Band gap
- LiAlB₁₄: 1.82 eV
- ScB₂: 0 eV
- Cr₅B₃: 0 eV
- Mo₅SiB₂: 0 eV
- SiB₃: 2.0 eV
- B (β-rhombohedral): 1.56 eV
- YRh₃B: 0 eV
- CeIr₂B₂: 0 eV
- VB: 0 eV
- ScNi₂B₂C: 0 eV